For TaFeSb, $E_g$ = 0.53 eV.

BaZr0.96Fe0.04O3 has a 3.4 eV bandgap.

CeFe4P12 is known to have a bandgap of about 0.13 eV.

What is the bandgap of FeTe2? It is around 0.92 eV.

Take the bandgap of UFe4P12 to be about 0.05 eV.

The bandgap of FeGa5U is 0 eV, as it is metallic.

For Zr2Fe, the bandgap is zero.

The accepted value for the bandgap of CuFeO2 is around 1.5 eV.

CaFe4Sb12 is a metal ($E_g$ = 0 eV).

Fe is metallic, so its bandgap is 0 eV.